Experiments find that SnO2 (P42/mnm, nanostructure, Tauc plot of the absorption of a dispersion in water) has an optical gap of 3.8 eV.